Take the band gap of Hg₃Te₂Br₂ to be 2.7 eV. Consider HgEuGeSe₄, which has a band gap of 1.97 eV. K₂HgSnSe₄ is characterized by a band gap of 2.01 eV. Tl₂Hg₃Te₄ is known to have a band gap of around 0.9 eV. In0.8Ga1.2HgSe4 is a semiconductor with a band gap of 1.89 eV. Hg₄BiS₂Cl₅ is a semiconductor whose band gap is around 2.52 eV. For TlHgCl₃, the band gap is 2.74 eV. Cd0.277Hg0.723Te is known to have a band gap of 0.2 eV. Hg₃K is a metal, with no band gap. It takes about 2.03 eV to lift an electron across the band gap of Hg₂TeBr₃.